The bandgap is 1.94 eV for BaHf0.54Zr0.46S3, 2.3 eV for KInSnS₄, 2.49 eV for CdAg₂(PS₃)₂, 1.89 eV for BaHf0.365Zr0.635S3, 0.22 eV for Bi₂Te₂S, 4.2 eV for CdAl₂S₄, 1.65 eV for GeS, 2.88 eV for Y₃GaS₆, 0 eV for YS and 1.9 eV for InS.